How wide is the bandgap in Cu₃TaSe₄? It's about 2.35 eV.

C₁₆H₂₄Br₂Cl₂CuN₂ has a wider bandgap (2.09 eV) than Cu₃YSe₃ (0.88 eV).

What is the bandgap of Cu₂BaGeS₄? It is approximately 2.49 eV.

CuP₂ exhibits a bandgap of 1.55 eV.

Au₃Cu has a bandgap of 0 eV. It is a metal.